HoMo6Se8 is a metallic conductor, and has no band gap.

Ge2SeS has a 1.28 eV band gap.

What is the band gap of AgBi(PSe3)2? It is approximately 1.4 eV.

Take the band gap of Se0.5Te0.5 to be around 0.75 eV.